Reported measurements

## Fe3Si (Fm-3m): Ferromagnetic Curie temperature of Fe3-xMnxSi with x = 0.75 Mn in place of Fe, down from 803 K in Fe3Si
Experimental results
value: 375 K

## FeCu2SnSe4 (I-42m): Spin-glass freezing temperature (approximate) with all Fe replaced by Mn (x = 1, Cu2MnSnSe4); unsubstituted Cu2FeSnSe4 is instead antiferromagnetic below about 19 K
Experimental results
value: 22 K

## Ca(FeAs)2 (I4/mmm): Antiferromagnetic (spin-density-wave) ordering temperature of CaFe2As2 with nominally 5% (about 3.5% by EDX) of the Fe replaced by Co, down from 166 K undoped; the structural transition lies separately at 142 K
Experimental results
value: 131 K

## Fe2O3 (R-3c): Néel temperature of hematite: paramagnetic above it, antiferromagnetic below it, with Fe spins parallel within each (001) basal plane and alternating in sign along [001]
Experimental results
value: 955 K

## Sr3NbFe3(SiO7)2 (P321, powder): Néel temperature of Sr3NbFe3Si2O14, below which the Fe3+ moments order antiferromagnetically, at 120° to one another in the ab plane within each Fe triangle and winding as a helix along c (propagation vector about (0, 0, 0.14))
Experimental results
value: 26 K

## Cr4InCuSe8 (F-43m, powder): Curie-Weiss temperature of CuInCr4Se8, fitted between 200 and 380 K (positive means the net Cr-Cr exchange is ferromagnetic)
Experimental results
value: 97 K

## LaCrO3 (Pnma, powder): Néel temperature (canted G-type antiferromagnetic order of Cr) of LaCrO3-xNx with x = 0.28 N in place of O, down from 293 K at x = 0
Experimental results
value: 281 K

## Ba(FeAs)2 (I4/mmm, powder): Neel temperature of stripe antiferromagnetic (spin-density-wave) order, coincident with the tetragonal-to-orthorhombic transition, in BaFe2As2 with 11.5% of the As replaced by P
Experimental results
value: 110.4 K

## FeCo2Ge (Fm-3m, polycrystal): Ferromagnetic Curie temperature of Co2FeGe with 3 Co atoms in 8 replaced by Mn (Co1.25Mn0.75FeGe); 981 K is listed without Mn
Experimental results
value: 788 K

## CrCuSe2 (R3m): Cu-sublattice order-disorder (superionic, R3m to R-3m) transition temperature with all Se replaced by S, CuCrS2, against 365 K in CuCrSe2
Experimental results
value: 688 K

## Mn(GaSe2)2 (I-4): Néel temperature of tetragonal α-MnGa2Se4, below which the Mn spins order antiferromagnetically (second-order transition; powder neutron data indexed with propagation vector (1/2, 1/2, 0)), from the specific-heat peak
Experimental results
value: 6.4 K

## Cr (Im-3m, polycrystal): Néel temperature (commensurate antiferromagnetic order) of bcc Cr with 10.2 at.% Fe, down from 311 K in pure Cr
Experimental results
value: 153 K

## MnInNi2 (Fm-3m, film, 100 nm, (110) face): Curie temperature (ferromagnetic order) of a nominally 100 nm (110)-oriented Ni2MnIn film on InAs(001); it falls in thinner films, which the author attributes to poorer L21 order
Experimental results
value: 315 K

## Mn2Ga2S5 (P-3m1): Curie-Weiss temperature from the in-plane susceptibility above 150 K (negative means net antiferromagnetic exchange between the Mn spins)
Experimental results
value: -260 K

## VO2 (P42/mnm): Temperature of the structural transition from rutile to the metal-metal dimerised monoclinic M1 phase, with 17% of V replaced by Mo (about 340 K in undoped VO2)
Experimental results
value: 168 K

## NbSe2 (P63/mmc, nanostructure, 1 layer): Charge-density-wave ordering temperature of a single (0001) layer (raised from 36 K in the bulk crystal by the same method)
Experimental results
value: 145 K